BaSnS2 exhibits a band gap of around 2.4 eV. ZrNiSn has a 0.46 eV band gap. CdTl2SnSe4's band gap is 1.39 eV. PbSnF4 is characterized by a band gap of 3.5 eV.